Values from experiment

When LiBC (P63/mmc, hexagonal, alternating B-C layers) is measured, the highest zone-centre phonon is 1170 cm⁻¹.